Al2La is metallic, so its bandgap is 0 eV. YAl2Si2 is a metallic conductor, and has no bandgap. Al2Cu is metallic, so its bandgap is 0 eV. The bandgap of CuAlCl4 (4.39 eV) is narrower than that of Gd3Ga3Al2O12 (5.96 eV). Ti3AlC2 has no bandgap: it is a metal.